| Compound | Bandgap (eV) |
|---|---|
| arsenic(II) sulfide (As₄S₄) | 2.5 |
| Ca6As1.01Sb0.99N2 | 1.5 |
| Pb₂As₂S₅ | 1.64 |
| CaRbFe₄As₄ | 0 |
| trizinc diarsenide (Zn₃As₂) | 0.93 |
| zirconium monoarsenide (ZrAs) | 0 |
| LaCo₂AsN | 0 |
| ruthenium diarsenide (RuAs₂) | 0.8 |
| AgAsSe₂ | 0.9 |
| diarsenic trisulfide | 2.5 |